Measured properties

formula & method & value [m/s] \\
\hline
Ba(FeAs)2 (I4/mmm, film, 62.4 nm, 160 K): Longitudinal sound speed along c in a 62.4 nm (001) film on LiF, lower than the 3323 m/s of a more strained 9.1 nm film & experiment & 3120 \\
InAs (F-43m): Longitudinal sound velocity along [111], sqrt((C11+2C12+4C44)/(3*density)), in In0.105Ga0.895As (89.5% of the In of InAs replaced by Ga); it rises with Ga content (uncertainty 32 m/s) & experiment & 5285 \\
InAs (F-43m): Longitudinal sound velocity along [111], sqrt((C11+2C12+4C44)/(3*density)), in In0.205Ga0.795As (79.5% of the In of InAs replaced by Ga); it rises with Ga content (uncertainty 34 m/s) & experiment & 5110 \\